Platinum is a metal, with no band gap.

For UPt2, the band gap is zero.

Pr2TeO6 possesses a band gap of about 3.7 eV.

Pr2Rh3Ge5 is a metal, with no band gap.

PrNi5 is a metallic conductor, and has no band gap.

PrFeO3 possesses a band gap of 1.99 eV.

Pr3WO6Cl3 has a band gap of 3.34 eV.

The conduction band of PrLuSe3 lies 1.56 eV above its valence band.

PrOs4As12 has no band gap: it is a metal.

PrRu4Sb12 is a metallic conductor, and has no band gap.